Sr₂CdGe₂OS₆
Band gap: 3.13 eV

Sr₂Si₅N₈
Band gap: 4.68 eV

Sr1.31Pb0.69GeSe4
Band gap: 1.65 eV

Sr₂GaNbO₆
Band gap: 3.8 eV